The bandgap is 0.86 eV for TlInTe₂, 2.12 eV for CsZnDyTe₃, 0.55 eV for PbFe₂Te₄, 2.17 eV for K₂TeBr₆, 0.32 eV for PbTe0.55Se0.35S0.1 and 0.18 eV for SnTe.